Ruthenium has no bandgap: it is a metal.

CeRu2Ge2 has no bandgap: it is a metal.

For ruthenium ditelluride (RuTe2), the bandgap is around 0.25 eV.

Mo0.5Ru0.5 is a metal (E_g = 0 eV).

Take the bandgap of Ru2Ge3 (high-temperature) to be around 0.34 eV.

RuSi0.5Ge0.5 exhibits a bandgap of approximately 0.2 eV.